| Crystal | $E_g$ (eV) |
|---|---|
| elemental rubidium | 0 |
| rubidium bromide (RbBr) | 7.4 |
| Rb2TiCu2S4 | 2.19 |
| Rb2Sn2S8 | 2.16 |
| rubidium molybdenyl iodate | 3.1 |
| Rb2Gd4Cu4S9 | 1.94 |
| Rb3AuP2Se8 | 2.22 |
| rubidium fluoride | 10.3 |
| RbGaGeS4 | 3.26 |
| RbTaN2 | 2.5 |